The accepted value for the gap of CuLa3GeSe7 is around 2.0 eV.

FeNi2Se4 is a metal, with no gap.

The conduction band of SbSeI lies about 1.7 eV above its valence band.

How wide is the gap in SnSe0.7Te0.3? It's 0.64 eV.

Tb4O4Se3 is characterized by a gap of 1.38 eV.

Another example is ZnCu1.6Ag0.4SnSe4, with a gap of 0.95 eV.

Another example is AgFeSe2, with a gap of 0.23 eV.

Ga0.995B0.005Se has a 1.96 eV gap.

What is the gap of Li3Ge3Se6? It is around 2.08 eV.

$E_g$(SiSe2) = 2.4 eV.